formula	unit cell (experimental)
CH (P-1, 90 K)	9.45 Å³ per atom
Cu2CdSnSe4 (I-42m)	a = 5.834 Å, c = 11.404 Å
C2H6O2 (P212121, powder, 220 K)	a = 5.055 Å, b = 6.963 Å, c = 9.271 Å
CdSe (P63mc)	a = 4.298 Å, c = 7.015 Å
Tb2Ni2Ga (Immm, polycrystal)	a = 4.184 Å
CaAgF4 (I4/mcm, powder)	a = 5.49 Å
K2Si3SnO9 (P63/m)	a = 6.86 Å, c = 10.12 Å, 13.75 Å³ per atom
Cs3Bi2Br4.44I4.56 (P-3m1)	a = 8.241 Å, c = 10.113 Å